{"formula": "NaI (Fm-3m)", "source": "experimental", "electronic permittivity": 2.93}
{"formula": "LuF3 (Pnma, along b, 295 K)", "source": "experimental", "electronic permittivity": 2.367}
{"formula": "LiI (Fm-3m)", "source": "experimental", "electronic permittivity": 3.8}
{"formula": "Bi2Se3 (R-3m, in the basal plane)", "source": "experimental", "electronic permittivity": 25.6}
{"formula": "BaAl2B2O7 (R32, in the basal plane)", "source": "experimental", "electronic permittivity": 2.46}
{"formula": "CoO (Fm-3m)", "source": "experimental", "electronic permittivity": 5.3}
{"formula": "BN (P63/mmc, hexagonal (hBN), in the basal plane)", "source": "experimental", "electronic permittivity": 4.95}
{"formula": "Ga2SeS (P63/mmc)", "source": "experimental", "electronic permittivity": 6.21}